ZnS0.7O0.3 is characterized by a forbidden gap of 3.1 eV.

Y2GdSbO7 is a semiconductor with a forbidden gap of approximately 2.44 eV.